Pb3Na is a metal, with no energy gap. What is the energy gap of NaSc(SeO3)2? It is around 5.5 eV. Another example is Na6CdS4, with an energy gap of 2.92 eV. What is the energy gap of Na0.35K0.65AsSe2? It is approximately 2.01 eV. NaInS1.5Se0.5 is a semiconductor with an energy gap of around 2.89 eV. Na8Eu2(Ge2S6)2 is a semiconductor. Its energy gap is 2.15 eV.